Band-gap energy
- LaRu₄Sb₁₂: 0 eV
- Li₂MnO₃: 2.17 eV